Ag6PS5Cl possesses a band gap of around 2.01 eV.

CdCl2 is known to have a band gap of about 6.4 eV.

CoCl2 has a wider band gap (3.35 eV) than CsSnBr0.99Cl2.01 (2.42 eV).

The accepted value for the band gap of Cs2SnCl5.6Br0.4 is 3.87 eV.

Going from Rb7Sb3Cl16 to Pb2NbO2(SeO3)2Cl, the band gap rises from 3.27 eV to 3.67 eV.

$E_g$(Cs2BiAgCl6) = 2.77 eV.

RbCl is an insulator. Its band gap is 8.29 eV.

The band gap in CsSnCl2.7Br0.3 amounts to 2.71 eV.